| Crystal | Forbidden gap (eV) |
|---|---|
| Zn0.12Mn0.88Ga2Se4 | 2.65 |
| ZnGeAs2 | 1.15 |
| ZnRh2O4 | 2.2 |
| MgZn5 | 0 |
| Zn0.9Ge0.9Ga0.2N2 | 3.05 |
| Sr(ZnGe)2 | 0 |